Pt3Y7 is a metallic conductor, and has no bandgap. Another example is PtS, with a bandgap of 0.64 eV. For MnPt, the bandgap is zero. The bandgap of UPt3 is 0 eV, as it is metallic.